ErAgGe is a metallic conductor, and has no bandgap. Cu2.10Zn1.02Ge0.77Si0.20Se4's bandgap is 1.41 eV. KLaGeS4 is known to have a bandgap of around 3.4 eV. For germanium disulphide, Eg = 3.4 eV. Ba3Ir4Ge16 is a metallic conductor, and has no bandgap. NaGe3P3 (Eg = 2.06 eV) is a semiconductor.